{"formula": "FeSi (P213): Lowest Co content studied (of 0, 5 and 20% of Fe sites) at which the photoemission gap at the Fermi level, 28 meV in pure FeSi, has closed", "source": "measured", "value [% of Fe replaced by Co]": 5}